Some typical values of the bandgap are 0.87 eV for AgBiO3, 1.75 eV for BiOBr0.125I0.875, 2.34 eV for BaBiBS4, 1.7 eV for BiI3, 2.0 eV for BiO2 and 0 eV for Lu2O2Bi.